Table 4. Bandgap of some solids
Material	Eg (eV)
Li2CoSn3S8	1.36
Ag2ZnSiS4	3.28
palladium sulfide (PdS)	1.6
CdEr2S4	1.8
C20H6F12N2S2	2.91
SnS0.3Se0.7	0.91